NdS is metallic, so its band gap is 0 eV. The accepted value for the band gap of NdGaO3 is approximately 3.8 eV. NdGa2 has no band gap: it is a metal. For NdTe2, the band gap is 0.48 eV. Nd has a band gap of 0 eV. It is a metal. NdCuTeO is a semiconductor whose band gap is approximately 2.26 eV. The band gap in NdNiO3 amounts to 0.2 eV. Nd2Hf2O7 is a wide-gap material. Its band gap is 5.0 eV. RbNdTa2O7 has a band gap of 4.54 eV. The band gap of Nd2O3 is 4.6 eV.